Experimental results

formula & method & unit cell \\
\hline
C25H24N3O (P-1, 100 K) & experiment & 9.68 Å³ per atom \\